Table 2. Band gap of some solids
Material	$E_g$ (eV)
Eu(CdSb)2	0.52
Ag5Cd8	0
CeCd3P3	0.75
Zn0.11Cd0.89Se	1.82
ZnCd4Te5	1.64
CdCl2	6.4